It takes approximately 2.83 eV to lift an electron across the band gap of Cs3Sb0.96Bi1.04Cl9.

Cs2SnI5.28Cl0.72 exhibits a band gap of 1.38 eV.